composition	value (measured) [10^-4 nm per at.% Pb]
Nb (Im-3m, film): Increase of the bcc lattice constant of Nb per atomic percent of dissolved Pb, from a linear fit over 0 to 15 at.% Pb with intercept 0.3305 nm (positive means expansion)	2